Take the bandgap of Cs₂ZnGe₃S₈ to be 3.32 eV.

CsAu(IO₃)₄ possesses a bandgap of 2.6 eV.

Cs₂SnAs₂Se₉ is characterized by a bandgap of 1.45 eV.

CsPbPSe₄ is a semiconductor whose bandgap is 2.08 eV.

Take the bandgap of Cs₂PbI₂Cl₂ to be approximately 3.04 eV.

The bandgap in CsGaSe₃ amounts to about 2.17 eV.

Take the bandgap of CsSnCl1.5Br1.5 to be around 2.26 eV.

CsPbBr0.9Cl2.1 is a semiconductor with a bandgap of around 2.72 eV.

CsTl0.84Cl3 (E_g = 2.5 eV) is a semiconductor.

With a bandgap of 1.41 eV, CsCu₅S₃ is a semiconductor.